The bandgap is 1.82 eV in CuGa3Se5, against 1.77 eV in Cd4GeSe6.

The bandgap in CsHgYSe3 amounts to approximately 2.54 eV.

Another example is KSc(SeO3)2, with a bandgap of 5.4 eV.

It takes about 2.0 eV to lift an electron across the bandgap of Rb4GeP4Se12.

AgTlSe2 ($E_g$ = 0.72 eV) is a semiconductor.